The band gap of PtSn is 0 eV, as it is metallic. Platinum disulphide (PtS2) is a semiconductor. Its band gap is 0.95 eV. What is the band gap of SrPt4Ge12? It has none, as it is a metal. Ge12Pt4Th is metallic, so its band gap is 0 eV.